Palladium diantimonide has a bandgap of 0 eV. It is a metal.

Take the bandgap of La4InSbS9 to be about 2.07 eV.

The bandgap in Ba2FeSbS5 amounts to around 0.95 eV.

RuSbTe exhibits a bandgap of about 0.5 eV.

Platinum diantimonide (PtSb2) is characterized by a bandgap of 0.1 eV.

For caesium silver antimony bromide, Eg = 1.64 eV.

Ge38Sb8I8 possesses a bandgap of around 1.16 eV.

SrPt2Sb2 has a bandgap of 0 eV. It is a metal.

CuSbPbS1.5Se1.5 possesses a bandgap of 1.06 eV.

Yb(MnSb)2 is a narrow-gap material. Its bandgap is 0.4 eV.